| Material | E_g (eV) |
|---|---|
| Sr2ZnCu2(SeO)2 | 2.16 |
| CuNbO3 (monoclinic) | 2.0 |
| Cu2Ga4Te7 | 1.04 |
| BaCu2S2 | 2.3 |
| Cu6PS5Br | 2.2 |
| Cu3LiSn2O6 | 2.2 |